{"formula": "Zr0.9608Sc0.0392O1.9804 (P42/nmc, nanostructure)", "source": "measured", "unit cell": "c = 5.166 Å"}
{"formula": "Gd2Te4O11 (C2/c)", "source": "measured", "unit cell": "14.67 Å³ per atom"}
{"formula": "C7H7Cl2NO2S (P-1, 299 K)", "source": "measured", "unit cell": "12.01 Å³ per atom"}
{"formula": "Fe12PbO19 (P63/mmc)", "source": "measured", "unit cell": "a = 5.78 Å, c = 23.09 Å, 10.44 Å³ per atom"}
{"formula": "Y(Fe2Ge)2 (Pnnm, polycrystal, 1.5 K)", "source": "measured", "unit cell": "c = 3.86 Å"}
{"formula": "Ca7NbSi4O17F (Pc)", "source": "measured", "unit cell": "13.07 Å³ per atom"}
{"formula": "Fe4GeP4H12O22 (P21/c, 173 K)", "source": "measured", "unit cell": "9.27 Å³ per atom"}
{"formula": "BaTe3 (P-421m)", "source": "measured", "unit cell": "a = 7.915 Å, c = 4.43 Å"}
{"formula": "V0.1Nb1.9SC (P63/mmc, 293 K)", "source": "measured", "unit cell": "a = 3.296 Å, c = 11.552 Å"}
{"formula": "Ca3SbFe3Si2O14 (P321, powder, langasite, 300 K)", "source": "measured", "unit cell": "a = 8.112 Å, c = 5.057 Å"}
{"formula": "Li2CaGeO4 (I-42m)", "source": "measured", "unit cell": "a = 5.141 Å, c = 6.595 Å, 10.89 Å³ per atom"}
{"formula": "C32H44N2O6 (P-1, 295 K)", "source": "measured", "unit cell": "a = 5.26 Å, b = 10.965 Å, c = 13.786 Å"}
{"formula": "TiO2 (P42/mnm, ceramic, rutile)", "source": "measured", "unit cell": "a = 4.583 Å"}
{"formula": "YNi4Cd (F-43m, 295 K)", "source": "measured", "unit cell": "a = 7.031 Å"}
{"formula": "C11H8IN3O (P-1, 298 K)", "source": "measured", "unit cell": "11.51 Å³ per atom"}
{"formula": "NdNiO3 (Pnma)", "source": "measured", "unit cell": "a = 5.382 Å, b = 7.61 Å, c = 5.389 Å, 11.04 Å³ per atom"}
{"formula": "LiTi2P3O12 (R-3c)", "source": "measured", "unit cell": "a = 8.511 Å, c = 20.843 Å, 12.11 Å³ per atom"}
{"formula": "LaMnPO (P4/nmm)", "source": "measured", "unit cell": "a = 4.054 Å, c = 8.834 Å"}
{"formula": "Al2Si4O11 (P-1)", "source": "measured", "unit cell": "13.02 Å³ per atom"}
{"formula": "VSe2 (P-3m1)", "source": "measured", "unit cell": "a = 3.361 Å, c = 6.101 Å"}
{"formula": "H2C6BrF3 (Pc, 120 K)", "source": "measured", "unit cell": "13.12 Å³ per atom"}
{"formula": "MgH22SO15 (P-1, 110 K)", "source": "measured", "unit cell": "8.97 Å³ per atom"}
{"formula": "Ti3Sb (Pm-3n)", "source": "measured", "unit cell": "a = 5.218 Å, 17.76 Å³ per atom"}
{"formula": "PrCrO3 (Pnma, powder, orthorhombic perovskite, Pbnm setting, 10 K)", "source": "measured", "unit cell": "a = 5.444 Å, b = 5.476 Å, c = 7.7 Å"}